Table 7. Band gap of some solids
Material	E_g (eV)
Ba2TbBiO6	0.92
Cs3Sb0.26Bi1.74Cl9	2.95